The energy gap of Ce3I(SiS4)2 is 2.92 eV. The energy gap of Ce2C3 is 0 eV, as it is metallic. For CeOs2, the energy gap is zero. The energy gap of CeRu3Si2 is 0 eV, as it is metallic. CeAgSb2 has no energy gap: it is a metal. The energy gap of K4Ce2Ta10O30 is 2.3 eV.